Table 5. Band gap of some solids
Material	$E_g$ (eV)
Ag2BaSiS4	2.2
BPS4	3.3
Na3VS4	2.1
Tl2S	1.2
BS	3.1
Ag2MnSnS4	2.0
Eu3S4	1.7
La5Cu6.33O4S7	2.0
PbS0.5Se0.5	0.33
Cu2Sn3S7	0.93